Eu₃InP₃
Bandgap: 0.5 eV

Li₃PO₄
Bandgap: 8.0 eV

CeRu₄P₁₂
Bandgap: 0.08 eV

TlBiP₂S₆
Bandgap: 1.81 eV

MnP₄ (C2/c)
Bandgap: 0.28 eV

Cd₂P₂Se₆
Bandgap: 2.28 eV